MgSiN2 is an insulator whose bandgap is around 5.6 eV. Ti4AlN3 is a metal ($E_g$ = 0 eV). The conduction band of AgCNO lies 4.0 eV above its valence band. Another example is MgSnN2, with a bandgap of 2.3 eV. How wide is the bandgap in AlN? It's approximately 6.2 eV. The conduction band of CaAlSiN3 lies around 4.91 eV above its valence band. How wide is the bandgap in Si4Al2O2N6? It's 6.2 eV. It takes 4.15 eV to lift an electron across the bandgap of Li3GaN2. What is the bandgap of Li0.5Zn0.5Ge1.5Ga0.5N3? It is 3.27 eV. What is the bandgap of Na3C3N3O3? It is 5.06 eV.